The bandgap is 2.41 eV for Cu0.59Ga0.575Ge0.42S2, 2.4 eV for Y6Si2.5S14, 1.05 eV for PbSnS₃ and 2.4 eV for KCuLa₂S₆.